It takes 2.17 eV to lift an electron across the band gap of KInSn2S6.

With a band gap of approximately 2.79 eV, Zn4In2S7 is a semiconductor.

The accepted value for the band gap of ZnLu2S4 is approximately 3.7 eV.

The accepted value for the band gap of BaZnSnS4 is 3.25 eV.

For Ba8Sn4S15, the band gap is approximately 2.31 eV.

With a band gap of approximately 2.0 eV, cerium sesquisulfide is a semiconductor.